Reported measurements

composition & method & value [kA/m] \\
\hline
Co (P63/mmc, film, 2 nm): Saturation magnetisation of a 2 nm Co film with 15% Au, down from 1690 kA/m for the same film without Au & experiment & 1182 \\